calcium copper oxychloride (Ca₂CuO₂Cl₂)
Band gap: 2.04 eV

YVSe₂O₈
Band gap: 2.7 eV

CsAu(IO₃)₄
Band gap: 2.6 eV

RbWTaO₆
Band gap: 3.8 eV

dysprosium chromite
Band gap: 3.28 eV

AgAl0.2Ga0.8O2
Band gap: 2.31 eV